Cu2BaSnSe4
Bandgap: 1.72 eV

Cu3SbSe4
Bandgap: 0.31 eV

Sr3GeOSe4
Bandgap: 3.52 eV

thallium arsenic selenide (Tl3AsSe3)
Bandgap: 1.3 eV

copper manganese tin selenide
Bandgap: 0.88 eV

Cu2.07Zn1.06Ge0.86Si0.10Se4
Bandgap: 1.36 eV

K3AgSn3Se8
Bandgap: 1.8 eV

Li2CdGeSe4
Bandgap: 2.5 eV

AgAlP2Se6
Bandgap: 2.42 eV

Ba2MnO2Ag1.86Se2
Bandgap: 1.18 eV